| Compound | E_g (eV) |
|---|---|
| LiPd2Ge | 0 |
| LiNb0.3Ta0.7O3 | 4.09 |
| Li2RuO3 | 0.11 |
| Li2ZnGeSe4 | 2.5 |